RhSi3Th
Band gap: 0 eV

Th
Band gap: 0 eV

KThCuS3
Band gap: 2.95 eV

Th3N4
Band gap: 1.7 eV

ThNCl
Band gap: 3.79 eV

Ba2ThCu2S5
Band gap: 1.86 eV

Th2C3
Band gap: 0 eV

Pt5Th
Band gap: 0 eV

ThO2
Band gap: 5.75 eV

Pt3Th7
Band gap: 0 eV